Eu(CdP)2 has a wider band gap (1.23 eV) than EuO (1.12 eV). Consider Eu2MnGe2S6O, which has a band gap of approximately 2.34 eV. Eu2SiO4 is a semiconductor whose band gap is 2.5 eV.